Laboratory data

composition	unit cell (measured)
C3H6ON4 (P21/c, 292 K)	9.53 Å³ per atom
EuNi5As3 (Cmcm, orthorhombic LaCo5P3-type, 300 K)	a = 3.738 Å, b = 12.198 Å, c = 11.824 Å
KCN (Pmmn)	c = 5.26 Å
C2H9O8N11 (C2/c, 200 K)	9.33 Å³ per atom
EuCo2As2 (I4/mmm, powder, tetragonal ThCr2Si2-type, 300 K)	c = 11.063 Å
Ca3SnO (Pm-3m)	a = 4.834 Å, 22.59 Å³ per atom
TlScAs2O7 (P21/c)	a = 7.814 Å, b = 10.613 Å, c = 8.726 Å
LuH6C6SNO8 (P21/c, 293 K)	10.95 Å³ per atom